The conduction band of CsEuCl3 lies around 2.91 eV above its valence band.

The accepted value for the band gap of EuC4O4 is approximately 2.64 eV.